The band gap of K6CdTe4 (2.51 eV) is narrower than that of Li2Cd3(SeO3)4 (4.88 eV).